composition, source, unit cell
"Cr2NiO4 (Fd-3m, 302 K)", experimental, "a = 8.309 Å, 10.24 Å³ per atom"